It takes 4.17 eV to lift an electron across the band gap of CuN₃. Li0.9Zn0.1Ge1.9Ga0.1N3 (E_g = 3.72 eV) is a wide-gap material. What is the band gap of Bi₂O₂NCN? It is 1.8 eV. Sr₂Si₅N₈ is a wide-gap material whose band gap is approximately 4.68 eV. InN exhibits a band gap of 0.7 eV. Another example is C₂₄H₂₆N₂O₂S₂, with a band gap of about 2.74 eV.